BiOIO3 has a band gap of 3.2 eV.

BaBiTe3's band gap is approximately 0.26 eV.